AlNb₂ has no band gap: it is a metal.

NbAgSe₂O₇ has a 3.12 eV band gap.

What is the band gap of Nb₃Sn₂? It has none, as it is a metal.

KTa0.5Nb0.5O3 is known to have a band gap of 3.6 eV.